| Material | E_g (eV) |
|---|---|
| SnS0.4Se1.6 | 1.41 |
| GeS0.46Se0.54 | 1.36 |